For AuAl, the band gap is zero. AlOs is metallic, so its band gap is 0 eV. MgAlB4 is metallic, so its band gap is 0 eV. Al0.44In0.56P possesses a band gap of 2.33 eV. UAl3Ni2 is a metallic conductor, and has no band gap. For CeCuAl3, the band gap is zero. Al2Mg3 is metallic, so its band gap is 0 eV. The band gap in AgAlSe2 amounts to approximately 2.55 eV. Ti3Al is a metal (E_g = 0 eV). YbCuAl is a metal (E_g = 0 eV).